Take the energy gap of Eu(CdP)2 to be 1.23 eV.

Cd0.37Zn0.63Se is characterized by an energy gap of approximately 2.23 eV.

Going from Cd0.9482Zn0.0518Te to CdBr2, the energy gap rises from 1.54 eV to 4.5 eV.